Table 8. Band-gap energy of some solids
Material	Eg (eV)
Mg2YVO6	2.9
AgY	0
Os2Y	0
strontium yttrate (SrY2O4)	6.1
yttrium platinum borocarbide (YPt2B2C)	0
YSi3Ni	0
diyttrium trichloride (Y2Cl3)	1.14
Y3Os4Ge13	0
CoIn8Y2	0
Y2GdSbO7	2.44